Reported measurements

TiSe2 (P-3m1, 1T, normal state (1x1x1), earlier equilibrium experiments, 300 K) | measured | band gap 0.07 eV
Ti0.993V0.007O2 (I41/amd, diffuse reflectance) | measured | band gap 3.18 eV
YFe0.95Co0.05O3 (Pnma, doped, orthorhombic perovskite, UV-visible absorption) | measured | band gap 2.34 eV
CsSnCl3 (Pm-3m, film, UV-vis absorption) | measured | band gap 2.88 eV
Ti0.99Bi0.01O2 (I41/amd, diffuse reflectance edge) | measured | band gap 2.82 eV
Li2ZnSnS4 (Pc, powder, diffuse reflectance) | measured | band gap 2.87 eV
LaSO (Cmce, powder, diffuse reflectance) | measured | band gap 2.56 eV
In0.32Ga0.68P (F-43m, photoluminescence peak, 300 K) | measured | band gap 2.12 eV
RbH (Fm-3m, powder, optical transmission) | measured | band gap 4.91 eV
CuC0.952S0.952N0.952Br0.048 (R3m, 3-layer polytype, film, UV-vis absorption) | measured | band gap 3.79 eV
(Al0.35Ga0.65)2O3 (C2/m, beta, monoclinic, XPS energy-loss onset) | measured | band gap 5.42 eV
CdIn2S4 (Fd-3m, room-temperature optical absorption) | measured | band gap 2.35 eV
SnSe2 (P-3m1, piezoreflectance, 300 K) | measured | band gap 1.21 eV
Hf1.04Ti0.96O4 (Pbcn, optical transmission) | measured | band gap 3.5 eV
Co(IO3)2 (P21, powder, optical absorption edge) | measured | band gap 3.7 eV
Ba(CuSe)2 (Pnma, diffuse reflectance) | measured | band gap 1.63 eV
CsGeI3 (R3m) | measured | band gap 1.63 eV
Cu2ZnGeS2Se2 (I-4, external quantum efficiency edge) | measured | band gap 1.69 eV
CdSe (F-43m, film, 10 K) | measured | band gap 1.75 eV
CuInS2 (I-42d, chalcopyrite, photoluminescence, 4.2 K) | measured | band gap 1.55 eV
GaCuS2 (I-42d, powder, diffuse reflectance, 295 K) | measured | band gap 2.35 eV
CaTaO2N (Pnma) | measured | band gap 2.6 eV
Ti0.938Mg0.062O2 (I41/amd, nanostructure, diffuse reflectance) | measured | band gap 3.06 eV
SrTiO3 (Pm-3m, powder, UV-visible absorption onset) | measured | band gap 3.17 eV
TiO2 (I41/amd, powder, diffuse reflectance, 295 K) | measured | band gap 3.17 eV
CsHgSbSe3 (Cmcm, powder, diffuse reflectance) | measured | band gap 1.6 eV